La₂Co₂Se₂O₃ possesses a band gap of 1.4 eV.

LaMg0.6667Ta0.3333O3's band gap is 4.6 eV.

La₄Sb₃ is metallic, so its band gap is 0 eV.

The band gap of LaORuP is 0 eV, as it is metallic.

With a band gap of 1.38 eV, La₂Mn₂Se₂O₃ is a semiconductor.

The band gap of LaRu₂As₂ is 0 eV, as it is metallic.